What is the gap of manganese orthotellurate (Mn₃TeO₆)? It is 2.6 eV.

The gap in barium calcium tungstate (Ba₂CaWO₆) amounts to about 3.6 eV.